What is the bandgap of Bi2O2(OH)(NO3)? It is 3.24 eV.

What is the bandgap of Ba2Si5N8? It is 4.43 eV.

The bandgap in Li0.5Zn0.5Ge1.5Ga0.5N3 amounts to 3.27 eV.

LaN5Si3 has a 4.5 eV bandgap.